With a band gap of about 2.36 eV, Cs₂InAgBr₆ is a semiconductor.

The band gap in CuIn₅S₈ amounts to 1.3 eV.